Measured properties

formula & method & formation enthalpy [kJ/mol] \\
\hline
Sr(NO3)2 (Pa-3, 298.15 K) & experiment & -978.6 \\
MgF2 (P42/mnm) & experiment & -1124 \\
BeBr2 (Ibam, powder, 298.15 K) & experiment & -355.7 \\
Mo5Si3 (I4/mcm, 298 K) & experiment & -309.6 \\